NaH3SO5 (Cc, at 589 nm, greatest principal value) by measurement -> refractive index 1.48
BaB2O4 (R-3c, powder, at 589 nm, along c) by measurement -> refractive index 1.53
TiO2 (Pbca, at 589 nm, middle principal value) by measurement -> refractive index 2.59
(NH4)2Mn2(SO4)3 (P213, powder, at 589 nm) by measurement -> refractive index 1.602
KTa0.81Nb0.19O3 (Pm-3m, at 633 nm) by measurement -> refractive index 2.2518
Y3Al5O12 (Ia-3d, at 1086.7 nm) by measurement -> refractive index 1.815
Be2SiO4 (R-3, at 589 nm, along c) by measurement -> refractive index 1.67
GeO2 (P3121, at 589 nm, in the basal plane) by measurement -> refractive index 1.695